| Material | Bandgap (eV) |
|---|---|
| Cu2.10Zn1.02Ge0.77Si0.20Se4 | 1.41 |
| TiSiRu2 | 0.24 |
| rhenium monosilicide (ReSi) | 0 |
| SiC (α) | 3.0 |